Band gap
- RbGeBr3: 2.74 eV
- RbCl: 8.29 eV
- RbZn4As3: 0.58 eV
- Rb3Sb2Br9: 2.48 eV